{"formula": "Rb3P3H5N (Pbca, 123 K)", "source": "experimental", "unit cell": "a = 9.659 Å, b = 15.085 Å, c = 12.971 Å, 19.69 Å³ per atom"}
{"formula": "CuH9C4SCl (P21/c, 151 K)", "source": "experimental", "unit cell": "9.75 Å³ per atom"}
{"formula": "C5H5MnN3O6 (R-3c, 298 K)", "source": "experimental", "unit cell": "a = 8.384 Å, c = 23.021 Å, 11.68 Å³ per atom"}
{"formula": "FeH5C2SN2O2 (P21/c, 100 K)", "source": "experimental", "unit cell": "11.78 Å³ per atom"}
{"formula": "GaPd (P213, powder, 295 K)", "source": "experimental", "unit cell": "a = 4.897 Å"}
{"formula": "Sc3In (P63/mmc)", "source": "experimental", "unit cell": "a = 6.421 Å, c = 5.183 Å, 23.13 Å³ per atom"}
{"formula": "CaAl2Ge2 (P-3m1, 293 K)", "source": "experimental", "unit cell": "a = 4.176 Å, c = 7.177 Å, 21.68 Å³ per atom"}
{"formula": "SnBi1.2Sb0.8Te4 (R-3m)", "source": "experimental", "unit cell": "a = 4.362 Å, c = 41.584 Å"}
{"formula": "SrVPO6 (P21/c)", "source": "experimental", "unit cell": "12.65 Å³ per atom"}
{"formula": "Sm3Ag4Sn4 (Immm, powder)", "source": "experimental", "unit cell": "a = 4.597 Å, b = 7.324 Å, c = 15.3 Å"}
{"formula": "NdNbO4 (C2/c)", "source": "experimental", "unit cell": "c = 5.14 Å"}
{"formula": "MnPt (P4/mmm, powder)", "source": "experimental", "unit cell": "c = 3.67 Å"}
{"formula": "CuBr (P63mc)", "source": "experimental", "unit cell": "a = 4.06 Å, c = 6.66 Å, 23.77 Å³ per atom"}
{"formula": "Ta2CoO6 (P42/mnm)", "source": "experimental", "unit cell": "a = 4.736 Å, c = 9.171 Å, 11.43 Å³ per atom"}
{"formula": "Ca2SiO4 (Pnma)", "source": "experimental", "unit cell": "a = 11.211 Å, b = 6.753 Å, c = 5.074 Å, 13.72 Å³ per atom"}
{"formula": "Ge0.4Sn0.6Sb4Te7 (P-3m1)", "source": "experimental", "unit cell": "a = 4.287 Å, c = 23.9 Å"}